LaFS0.11Se0.89 is characterized by a bandgap of around 2.23 eV.

Cs2MgSn3Se8 is known to have a bandgap of around 1.92 eV.